Some typical values of the forbidden gap are 0 eV for LaVSb3, 0 eV for V2AsC, 1.0 eV for VS4 and 0 eV for V3Pd.